Mn3B4 has no band gap: it is a metal. MnCuSb is a metal (E_g = 0 eV).